Sr2CaMoO6 possesses a bandgap of approximately 2.7 eV. Mo3Ge is a metal ($E_g$ = 0 eV).